CsSnBr0.99Cl2.01 is a semiconductor whose band gap is about 2.42 eV. Another example is Rb2Sn4S9, with a band gap of 2.56 eV. SnTe(PbSe)4 is a narrow-gap material with a band gap of 0.14 eV. How wide is the band gap in Si0.046Ge0.945Sn0.009? It's 0.7 eV. Si0.068Ge0.916Sn0.016 has a 0.71 eV band gap. The conduction band of K2Cu2Sn2Se6 lies 1.04 eV above its valence band. Eg(K2SnAs2S6) = 1.89 eV. SnCu5 is a metallic conductor, and has no band gap. What is the band gap of NbSn2? It has none, as it is a metal. Another example is Cs2SnAs2Se9, with a band gap of about 1.45 eV.